Table 1. Band gap of some solids
Material	E_g (eV)
Ca0.999Eu0.001MgSi2O6	7.9
Ag2BaSiS4	2.2
Ba3Si6O12N2	5.25
SiZr3	0
Bi12SiO20	3.25
TiSi	0
CePt2Si2	0
Al2(FeSi)3	0.18
Cu6Si6O18	3.52
RuSi0.5Ge0.5	0.2